Some typical values of the band gap are 1.38 eV for La₂Mn₂Se₂O₃, 3.4 eV for KLaGeS₄, 0 eV for LaMg and 0.73 eV for LaCd₃P₃.